| composition | unit cell, measured |
|---|---|
| H3C2SN3O (P-1, 296 K) | 11.5 Å³ per atom |
| ZnSb2O4 (P42/mbc) | a = 8.5 Å, c = 5.92 Å, 15.3 Å³ per atom |
| Cs6MnS4 (P63mc) | a = 10.57 Å, c = 8.31 Å |
| CsCuZrS3 (Cmcm, 293 K) | b = 15.35 Å |
| HoBO3 (C2/c, powder) | a = 11.34 Å, b = 6.55 Å, c = 9.58 Å |
| HfB2 (P6/mmm) | a = 3.14 Å, c = 3.48 Å |
| Li2TaNbO6 (R3c) | a = 5.15 Å, c = 13.81 Å |
| RbFeSiO4 (Ima2, 301 K) | a = 8.83 Å, b = 9.35 Å, c = 5.45 Å |